{"formula": "Nb0.28Mo0.72 (Im-3m, 298 K)", "source": "measured", "bulk modulus [GPa]": 235.8}
{"formula": "Nb2N3 (Pnma)", "source": "measured", "bulk modulus [GPa]": 300}
{"formula": "AgGaTe2 (I-42d, powder)", "source": "measured", "bulk modulus [GPa]": 41.21}
{"formula": "Cu2V2O7 (P-1, give or take 8, at room temperature, by x-ray diffraction under pressure, on a single crystal)", "source": "measured", "bulk modulus [GPa]": 67}
{"formula": "ZrTiO4 (Pbcn, ceramic, columbite-type (alpha-PbO2), disordered cations, 300 K)", "source": "measured", "bulk modulus [GPa]": 144}
{"formula": "Ge2TeSe (R3m)", "source": "measured", "bulk modulus [GPa]": 43}
{"formula": "DyVO4 (I41/a, powder)", "source": "measured", "bulk modulus [GPa]": 153}
{"formula": "RuBr3 (Pmmn, powder, beta, chain structure with Ru-Ru dimers, 300 K)", "source": "measured", "bulk modulus [GPa]": 14}
{"formula": "MoB2 (R-3m, powder)", "source": "measured", "bulk modulus [GPa]": 299}
{"formula": "Al1.08Pt2.92 (Pm-3m, 300 K)", "source": "measured", "bulk modulus [GPa]": 246}
{"formula": "FeGe (P213, powder, cubic B20, 295 K)", "source": "measured", "bulk modulus [GPa]": 130}
{"formula": "Ba0.667La0.333FeO2.833 (Pm-3m)", "source": "measured", "bulk modulus [GPa]": 150}